Al8Fe4Np has a forbidden gap of 0 eV. It is a metal.

It takes 1.31 eV to lift an electron across the forbidden gap of ZnFe4CoO8.